$E_g$(CuAlBr3Cl) = 4.39 eV. Thallium monobromide is a semiconductor. Its band gap is 2.68 eV. Cs3Bi1.34Sb0.66Br9 is known to have a band gap of 2.49 eV. Lanthanum oxybromide (LaOBr)'s band gap is about 5.35 eV. The accepted value for the band gap of CsSnBr2.01Cl0.99 is 2.1 eV. What is the band gap of Cs2NaY0.997Ce0.003Br6? It is 6.16 eV.